Another example is Ga(IO3)3, with a bandgap of 3.94 eV. For Cs4PbI6, Eg = 3.38 eV.